According to lab measurements, Ga2O3 (C2/m) has an elastic constant C55 of 85 GPa.